IrS2
Band gap: 0.9 eV

In4S5
Band gap: 0.9 eV

P2Pd3S8
Band gap: 2.12 eV

Pb2.8SBr1.8I1.9
Band gap: 2.29 eV

Ba2SnS5
Band gap: 2.38 eV

SrFBiS2
Band gap: 1.07 eV